For ScVO₄, E_g = 3.49 eV. V₃Sn is a metallic conductor, and has no band gap. YVO₄ has a 3.7 eV band gap. V₃Pt is a metal, with no band gap. How wide is the band gap in ZnV₂O₆? It's approximately 2.09 eV. LaVO₄ is characterized by a band gap of approximately 3.5 eV.